Diiron trioxide (Fe₂O₃)'s bandgap is about 2.2 eV.

CsFe₂As₂ is a metal, with no bandgap.

Lu0.5Sc0.5FeO3 is characterized by a bandgap of about 1.75 eV.

What is the bandgap of Sc₃FeC₄? It has none, as it is a metal.